| Material | Band gap (eV) |
|---|---|
| beryllium selenide | 4.2 |
| ReBe22 | 0 |
| BeGeN2 | 4.9 |
| Be22Tc | 0 |
| beryllium silicate | 8.5 |
| BiPdSe | 0 |
| Cs3Sb0.96Bi1.04Cl9 | 2.83 |
| Bi3O4Cl | 2.8 |
| ZnBi12O20 | 2.69 |
| Hg4BiSe2Cl5 | 2.53 |